formula & method & transverse speed of sound [km/s] \\
\hline
RbI (Fm-3m, 298 K) & experiment & 1.198 \\
V5Si3 (I4/mcm) & experiment & 4.38 \\
Zr (P63/mmc) & experiment & 2.36 \\
ZnSb (Pbca, 300 K) & experiment & 2.245 \\
Ti3GeC2 (P63/mmc, polycrystal, 96% dense) & experiment & 5.063 \\
Ge0.75Sn0.25Te (R3m) & experiment & 1.6 \\
VSi2 (P6422, by ultrasonic measurement) & experiment & 5.54 \\
V2AlC (P63/mmc, polycrystal) & experiment & 4.913 \\
TiSi2 (Fddd) & experiment & 5.345 \\
Mg2Si0.79Sn0.2Sb0.01 (Fm-3m, 295 K) & experiment & 4.404 \\
V (Im-3m, polycrystal, 295 K) & experiment & 2.78 \\
Cu2Ga0.07Ge0.93Se3 (Imm2, 295 K) & experiment & 1.95 \\
MgO (Fm-3m, polycrystal, 308 K) & experiment & 5.963 \\
Te (P3221, polycrystal, 98% dense) & experiment & 1.41 \\
Ti0.89Mo0.11 (Im-3m, beta (bcc solid solution)) & experiment & 2.799 \\
ZnFe2O4 (Fd-3m) & experiment & 3.425 \\